KTa0.5Nb0.5O3 has a band gap of 3.6 eV.

For Ba2WO5, the band gap is 3.9 eV.

The valence and conduction bands of Bi12TiO20 are separated by 3.1 eV.

Ti0.9375V0.0625O2 has a 2.91 eV band gap.